How wide is the bandgap in arsenic trisulfide (As₂S₃)? It's 2.5 eV.

SnS1.2Se0.8 (E_g = 1.71 eV) is a semiconductor.

CsBa₂SnS₄Cl and Ba₃GeS₅ have bandgaps of 2.6 and 3.0 eV, respectively.

Take the bandgap of barium zirconium sulfide to be 1.81 eV.

Li₂CdGeS₄ has a bandgap of around 3.15 eV.

It takes about 1.3 eV to lift an electron across the bandgap of CeErS₃.

What is the bandgap of Mo₆S₃Br₆? It is 1.64 eV.

What is the bandgap of Nb₂CS₂? It has none, as it is a metal.

Consider Li₆PS₅I, which has a bandgap of about 3.91 eV.